| Material | Eg (eV) |
|---|---|
| BiCuTeO | 0.4 |
| Ba3Zn6(TeO6)(Si2O7)2 | 4.4 |
| Bi4MoWO12 | 2.59 |
| Li2O | 8.0 |
| Be0.6Zn0.4O | 5.01 |
| Ba3Sc2Ag2Se2O5 | 2.58 |
| AgAlO2 | 2.95 |
| Zn2TiO4 | 3.44 |
| Bi2Zr2O7 | 2.27 |
| Sc(IO3)3 | 4.52 |